Ca3N2 is a semiconductor. Its gap is 1.55 eV. What is the gap of ThNF? It is approximately 3.0 eV.